compound & method & value [Si fraction of the Si/Ge site] \\
\hline
CuSiO3 (Pmma): Approximate critical Si fraction 1-x in Ge-rich CuSi1-xGexO3 above which long-range spin-Peierls (dimerised) order is no longer seen; the order survives only for Ge fractions x above about 0.991 & experiment & 0.009 \\